Values from experiment

Measurements on Nb (Im-3m, (310) face) yield a work function of 4.2 eV. By experiment, one obtains for Ag (Fm-3m, film) a work function of 4.2 eV. By experiment, one obtains for C (P63/mmc, monolayer, graphene monolayer) a work function of 4.7 eV. By experiment, one obtains for Na (Im-3m, film, 15.4 nm, 80 K) a work function of 2.5 eV. Measurements on MoTe2 (P63/mmc, surface, (001) face, 2H, 300 K) yield a work function of 4.8 eV. Measurements on Fe (Im-3m, (111) face) yield a work function of 4.8 eV. Measurements on Au (Fm-3m, surface, fcc) yield a work function of 5 eV. By experiment, one obtains for ZnO (P63mc, film, (0001) face) a work function of 3.9 eV. Measurements on CoPdO2 (R-3m, (0001) face) yield a work function of 7.8 eV. Measurements on V2O5 (Pmmn, surface, (001) face, orthorhombic layered, 300 K) yield a work function of 6.4 eV. By experiment, one obtains for Na (Im-3m, film, 3.43 nm, 293 K) a work function of 2.3 eV. Measurements on CsSnI3 (Pnma, film) yield a work function of 5 eV. Measurements on Mo (Im-3m, (211) face) yield a work function of 4.4 eV. By experiment, one obtains for Al (Fm-3m, film) a work function of 4.1 eV. Measurements on Fe (Im-3m, (110) face) yield a work function of 5.1 eV. Measurements on Hf (P63/mmc, film) yield a work function of 3.9 eV. Measurements on K (Im-3m, film, 102 nm, 80 K) yield a work function of 2.5 eV. By experiment, one obtains for Pd (Fm-3m, (111) face) a work function of 5.7 eV.